The band gap is 0 eV for CeNiAsO, 0.65 eV for KSnAs, 1.15 eV for RhAs2, 0 eV for SrOs4As12, 0.9 eV for OsAs2 and 0.1 eV for InAs0.4Sb0.6.